| Compound | Band gap (eV) |
|---|---|
| Tl₄SnSe₄ | 1.5 |
| CsInSn₂Se₆ | 1.78 |
| Ca₃Rh₄Sn₁₃ | 0 |
| strontium stannate (SrSnO₃) | 4.16 |
| Na₂ZnSnS₄ | 3.1 |
| Sn1.03Te | 0.21 |
| Sn₃PO₅F | 3.62 |
| zinc tin trioxide | 3.5 |
| Ni₂SnU₂ | 0 |
| Cu₂BaSnSe₂S₂ | 1.63 |